Bandgap
- Y3Ru4Ge13: 0 eV
- Ti0.77Ge0.23O2: 3.03 eV
- LaPt4Ge12: 0 eV
- LiPd2Ge: 0 eV